Laboratory data

Fe2B (I4/mcm): First pressure derivative of the bulk modulus, K' = dK/dP (positive: stiffens under pressure), from a Birch-Murnaghan fit of volume against quasi-hydrostatic pressure from 0 to 50 GPa, fitted together with K = 164 GPa; uncertainty 0.5 by measurement -> value 4.4 1